What is the band gap of LaBe13? It has none, as it is a metal.

LaY has a band gap of 0 eV. It is a metal.

How wide is the band gap in Ba2LaBiO6? It's about 1.6 eV.

LaCd3P3 is a semiconductor. Its band gap is 0.73 eV.

LaPt3Si is metallic, so its band gap is 0 eV.

La2S3 has a band gap of about 2.8 eV.

What is the band gap of LaGe? It has none, as it is a metal.

LaC2 has a band gap of 0 eV. It is a metal.

Ge5Ir3La2 is a metal, with no band gap.

How wide is the band gap in LaTaO2N? It's approximately 1.9 eV.